Li₂TiTeO₆ is a wide-gap material whose gap is 3.67 eV. LiMgBi exhibits a gap of 0.4 eV.